Titanium(III) oxychloride has a wider band gap (1.8 eV) than Ba2CoO2Ag2Se2 (1.49 eV).

Calcium niobium oxynitride is known to have a band gap of 2.0 eV.

Niobium dioxide (NbO2) is a semiconductor. Its band gap is 0.88 eV.